Sm(FeGe)2
Band gap: 0 eV

SmZnAsO
Band gap: 1.9 eV